| Compound | $E_g$ (eV) |
|---|---|
| ThTc2 | 0 |
| ScTc2 | 0 |
| Ag2SnTe3 | 0.08 |
| LaTe3 | 0 |